GePb4Se5's band gap is around 0.35 eV. PbTl2 has no band gap: it is a metal. For Sb2PbO6, the band gap is approximately 3.54 eV. The valence and conduction bands of RbPb2Nb3O10 are separated by 2.6 eV. For BaPb3, the band gap is zero. It takes around 2.65 eV to lift an electron across the band gap of CsPbBr1.2Cl1.8. PbTe0.65Se0.35 is a narrow-gap material. Its band gap is 0.3 eV. PbSnS3 is characterized by a band gap of around 1.05 eV. PbSbO2Br has a wider band gap (2.67 eV) than Li2PbSiS4 (2.51 eV).